Some typical values of the bandgap are 7.5 eV for NaBr and 1.3 eV for NaHfCuSe₃.